Table 8. Bandgap of some solids
Material	$E_g$ (eV)
Cs3(Sb0.43Bi0.57)2Br9	2.11
Ag2BiO3	1.25
Bi2Pb	0
LaPdBi	0.05
RuBi3	0
Cs3Bi1.2Sb0.8Br9	2.47
KBiO3	2.04
CuBi(WO4)2	1.8
BiTaO4	2.7
Cs3Bi1.6Sb0.4Br9	2.52